AgLu(MoO4)2
Band gap: 3.08 eV

Ni2Mo3O8
Band gap: 1.7 eV